Reported measurements

According to lab measurements, TbSn1.12Ge0.88 (Cmcm, for Tb, 1.62 K) has an ordered moment of 9 μB.

According to lab measurements, CaFe3O5 (Cmcm, powder, for Fe, 5 K) has an ordered moment of 3.792 μB.

In the laboratory, Er2Si2O7 (P21/c, at 0.24 K, by neutron diffraction, on a powder, for Er) shows an ordered moment of 6.55 μB.

According to lab measurements, GdCrO3 (Pnma, powder, for Cr, 20 K) has an ordered moment of 2.36 μB.

According to lab measurements, Cu4Ho3Si4 (Immm, the larger of two Ho sites' moments, at 1.5 K, by neutron diffraction, on a powder, for Ho) has an ordered moment of 8.4 μB.

In the laboratory, Dy0.5Y0.5MnO3 (P63cm, hexagonal manganite, for Mn, 25 K) shows an ordered moment of 3.5 μB.

According to lab measurements, DyMnSi (Pnma, powder, for Dy, 2 K) has an ordered moment of 9.1 μB.

In the laboratory, UAlIr (P-62m, give or take 0.1, at a low temperature, by neutron diffraction, on a single crystal, for U) shows an ordered moment of 0.93 μB.

In the laboratory, KFeO2 (Pbca, for Fe) shows an ordered moment of 3.91 μB.

In the laboratory, Mn2P (P-62m, powder, for Mn) shows an ordered moment of 0.84 μB.

According to lab measurements, Mn4Ir7Ge6 (Im-3m, powder, for Mn, 10 K) has an ordered moment of 4.11 μB.

In the laboratory, Ba2CoGe2O7 (P-421m, extrapolated to 0 K, by neutron diffraction, on a single crystal, for Co) shows an ordered moment of 2.81 μB.

In the laboratory, Bi0.87Sr0.13FeO2.935 (R3c, for Fe, 300 K) shows an ordered moment of 3.95 μB.

According to lab measurements, Li2MnO3 (C2/m, for Mn, 10 K) has an ordered moment of 2.296 μB.

In the laboratory, NaMnF4 (P21/c, at a low temperature, by neutron diffraction, on a powder, for Mn) shows an ordered moment of 3.52 μB.

According to lab measurements, SrFe2As2 (Fmmm, powder, orthorhombic low-temperature phase, for Fe) has an ordered moment of 1 μB.